Table 3. Band gap of some solids
Material	Eg (eV)
ruthenium diantimonide (RuSb2)	0.3
SrRu2As2	0